| Compound | E_g (eV) |
|---|---|
| YbCuGe | 0 |
| GePdYb | 0 |
| Cd4GeSe6 | 1.77 |
| platinum digermanide (PtGe2) | 0 |
| tantalum digermanide | 0 |
| Ca2GeGa2S6O | 3.15 |
| Ta2Ge | 0 |
| GeIrLa | 0 |
| Sr2CoGe2S6O | 2.77 |
| rubidium germanium bromide | 2.74 |